Energy gap
- HfNi₂Sn: 0 eV
- PbHfO₃: 3.4 eV
- Ta0.5Hf0.5N0.5O1.5: 2.27 eV
- HfSi₂: 0 eV
- HfRe₂: 0 eV
- KHfCuSe₃: 1.3 eV
- HfIrSi: 0 eV
- Hf₂Ge: 0 eV
- BaHf0.331Zr0.669S3: 1.88 eV
- CsHf0.5W1.5O6: 3.5 eV